Tm₂Fe₃Si₅ has a bandgap of 0 eV. It is a metal.

Ba0.35Sr0.65Si2 has a bandgap of 1.15 eV.

CeCo₉Si₄ is metallic, so its bandgap is 0 eV.

CaGaSi is a metallic conductor, and has no bandgap.

What is the bandgap of TbCo₉Si₄? It has none, as it is a metal.

Another example is Os₂Si₃, with a bandgap of around 2.3 eV.